Measured properties

By experiment, one obtains for C2H3 (R-3m, 238 K) a unit cell of a = 8.562 Å, c = 16.833 Å, 8.91 Å³ per atom.